CrTe is metallic, so its gap is 0 eV.

For DyCrO₃, the gap is approximately 3.28 eV.